Ti (P63/mmc, polycrystal): Maximum equilibrium solubility of Sc in hcp (alpha) Ti, reached at the 875 °C eutectoid, in weight percent Sc (6.5 wt% is about 6.9 at%); hcp Ti and hcp Sc do not form a continuous solid solution | lab-measured | value 6.5 wt% Sc